Rb2Cd(SeO3)2 has a band gap of approximately 4.75 eV.

RbC8 is metallic, so its band gap is 0 eV.

With a band gap of approximately 2.77 eV, Rb2PdC2 is a semiconductor.

Rb2Sn4S9 is a semiconductor whose band gap is 2.56 eV.

RbH has a wider band gap (4.91 eV) than RbTaGeS5 (1.92 eV).

The accepted value for the band gap of RbGeCl3 is 3.9 eV.

Take the band gap of RbSmGeSe4 to be 2.2 eV.

RbAuCl4 has a band gap of approximately 2.37 eV.

The band gap of CaRbFe4As4 is 0 eV, as it is metallic.